Consider Ag2Ta4O11, which has an energy gap of about 3.9 eV. Ta3Pb is a metallic conductor, and has no energy gap. The valence and conduction bands of LiTa3(Bi2O7)2 are separated by 3.5 eV. TaIrSn exhibits an energy gap of 2.4 eV.